Band gap
- CaV₂O₄: 0.07 eV
- Ca₂CdP₂: 1.98 eV
- Ca₂Sn: 0.9 eV
- CaMnO₃: 1.55 eV
- CaMnBi₂: 0 eV
- Ca₆SiGeO₂: 0.84 eV
- CaSiN₂ (orthorhombic): 4.16 eV
- LiCaAlF₆: 12.65 eV
- Ca₅(PO₄)₂(SiO₄): 5.16 eV
- CaAl₂S₄: 4.63 eV